BaV2SeO8 (E_g = 2.13 eV) is a semiconductor. With a bandgap of 2.06 eV, neodymium ferrite (NdFeO3) is a semiconductor.